E_g(SrTa2O6 (orthorhombic)) = 4.4 eV. With a gap of 3.48 eV, Cd(SbO3)2 is a wide-gap material. How wide is the gap in NdInO3? It's around 4.13 eV. E_g(Nb3O7F) = 3.39 eV. Be0.6Zn0.4O is an insulator with a gap of 5.01 eV. The valence and conduction bands of YbNbO4 are separated by 4.9 eV. The conduction band of Rb1.56Ni0.78Ti7.22O16 lies about 2.45 eV above its valence band. Consider Cs4HgSe4HO0.5, which has a gap of around 1.7 eV. PrVO4 (E_g = 3.06 eV) is a wide-gap material. For UO3, the gap is approximately 2.3 eV.